Reported measurements

MnPSe3 (R-3, at 15 K, by inelastic neutron scattering, on a powder) by measurement -> highest magnon energy 8.5 meV
YMnO3 (P63cm, roughly, at 7 K, by inelastic neutron scattering, on a single crystal) by measurement -> highest magnon energy 16 meV